Some typical values of the forbidden gap are 1.7 eV for Tl₂GeSe₃, 1.2 eV for nickel phosphorus triselenide (NiPSe₃), 2.7 eV for zinc monoselenide, 5.4 eV for KSc(SeO₃)₂, 1.96 eV for Pb₂Pd(SeO₃)₂Cl₂, 1.6 eV for barium triselenide, 1.9 eV for NaYbSe₂, 2.08 eV for Li₃Ge₃Se₆, 0.33 eV for Bi2Te2.1Se0.9 and 1.5 eV for Tl₄SnSe₄.